| Crystal | $E_g$ (eV) |
|---|---|
| KHgSbSe₃ | 1.85 |
| mercury oxide | 2.2 |
| Cd₄HgTe₅ | 1.05 |
| Ag₂HgSnS₄ | 1.38 |